Experimental results

## GdRu2Si2 (I4/mmm, powder, tetragonal ThCr2Si2-type, 300 K)
Experimental results
unit cell: a = 4.165 Å, c = 9.613 Å

## Ru0.5Au0.5 (P63/mmc, nanostructure, 303 K)
Experimental results
unit cell: a = 2.795 Å, c = 4.435 Å

## C16H24Cl4N2Pd (C2, 296 K)
Experimental results
unit cell: 11.40 Å³ per atom

## Li0.4WO3 (Im-3, powder, cubic perovskite-type bronze (PTB_CI), 10 K)
Experimental results
unit cell: a = 7.445 Å

## Er2FeC4 (Ibam, polycrystal)
Experimental results
unit cell: a = 7.506 Å

## MnSi2O5 (C2/c, 293 K)
Experimental results
unit cell: a = 6.332 Å, b = 8.161 Å, c = 6.583 Å

## LiAg3Ir2O6 (C2/m, 298 K)
Experimental results
unit cell: 12.60 Å³ per atom

## LaAl2Ag3 (P6/mmm)
Experimental results
unit cell: c = 4.513 Å